| Crystal | Band gap (eV) |
|---|---|
| KGd(WO₄)₂ | 4.3 |
| V₂PO₅ | 0.48 |
| zinc tantalate | 4.36 |
| silver selenite (Ag₂SeO₃) | 3.72 |
| zinc tin trioxide (ZnSnO₃) | 3.5 |
| bismuth germanate | 4.1 |